Take the bandgap of Cu1.92Zn0.98Ge0.18Si0.85Se4 to be 1.95 eV.

The bandgap of LaZnPO is 1.5 eV.

BaZn₂As₂ possesses a bandgap of around 0.23 eV.

The bandgap in ZnHg₃S₂Cl₄ amounts to 2.65 eV.